Bandgap
- Hg3In2Te6: 0.72 eV
- holmium (Ho): 0 eV
- CsZnHoTe3: 2.12 eV
- holmium orthochromite: 3.29 eV
- Ho3GaS6: 3.03 eV
- holmium dodecaboride (HoB12): 0 eV
- holmium orthoniobate: 4.93 eV
- holmium nickel borocarbide (HoNi2B2C): 0 eV
- Ho4O4Se3: 1.34 eV
- holmium manganite (HoMnO3): 1.35 eV